NiB has a band gap of 0 eV. It is a metal. Ni3Si is a metal, with no band gap. Ni5Zr is metallic, so its band gap is 0 eV. The conduction band of Ne lies about 21.58 eV above its valence band. Take the band gap of RbNdTa2O7 to be about 4.54 eV. With a band gap of 1.87 eV, Nd4Se3O4 is a semiconductor. The valence and conduction bands of NdZnAsO are separated by 1.9 eV. NdCoAsO has a band gap of 0 eV. It is a metal. The band gap of Nd4InSbS9 is approximately 2.12 eV. Eg(NdNiO3) = 0.2 eV.